Bandgap
- manganese monoboride: 0 eV
- UMn₂: 0 eV
- CaMnGe₂O₆: 3.44 eV
- YMn₂O₅: 1.21 eV